- Nb3Al (Pm-3n, polycrystal): Superconducting transition temperature of A15 Nb3Al with 90% of the Al replaced by Sn; this approximate value is the maximum of Tc across the Nb3Al-Nb3Sn solid solution: value (experimental) 18.4 K